| Crystal | $E_g$ (eV) |
|---|---|
| Tl2Sn2S5 | 1.17 |
| Li2CoSn3S8 | 1.36 |
| CuGaSSe | 2.08 |
| Sr2FeGe2S6O | 2.24 |
| Pb5Sb4S11 | 1.32 |
| zirconium disulfide | 1.68 |